UIn₃ is metallic, so its bandgap is 0 eV.

What is the bandgap of UPb₃? It has none, as it is a metal.

UIr is a metallic conductor, and has no bandgap.

UNi₂ is a metal (E_g = 0 eV).

USn₃ has no bandgap: it is a metal.

The bandgap of UPt₂Si₂ is 0 eV, as it is metallic.